| Crystal | Eg (eV) |
|---|---|
| dihydrogen monoxide | 7.4 |
| NaEr(MoO4)2 | 3.69 |
| manganese(II) pyrovanadate | 1.75 |
| Fe10Ti10O35 | 2.5 |
| terbium sesquioxide | 3.8 |
| SrTa2O6 (orthorhombic) | 4.4 |
| calcium pyroniobate | 4.3 |
| copper metaborate | 4.0 |
| Ce2TeO2 | 2.1 |
| YFO (YFeO3) | 2.6 |